The band-gap energy is 2.61 eV for Zn0.92Cd0.08Se, 2.1 eV for MnCdTe2, 2.49 eV for CdAg2(PS3)2 and 6.4 eV for CdCl2.